Magnesium monoxide is an insulator with a band gap of approximately 7.8 eV.

Take the band gap of magnesium heptaboride (MgB7) to be 1.9 eV.

CeMg has a band gap of 0 eV. It is a metal.

The valence and conduction bands of Mg3Sb1.2Bi0.8 are separated by 0.24 eV.

The band gap of Zn0.95Mg0.05O is 3.26 eV.

For dimagnesium germanide, $E_g$ = 0.54 eV.

What is the band gap of MgSn(OH)6? It is 4.09 eV.

For magnesium silicide, the band gap is 0.78 eV.

Take the band gap of magnesium metasilicate (MgSiO3) to be around 8.8 eV.

Ca5Mg4(VO4)6 exhibits a band gap of 2.59 eV.